Table 6. Band gap of some solids
Material	Eg (eV)
LaFe4P12	0
CdSiP2	2.2
SrZn2P2	1.7
Cs2SnP2Se6	2.06
CsAgPSe3	2.55
CdSnP2	1.17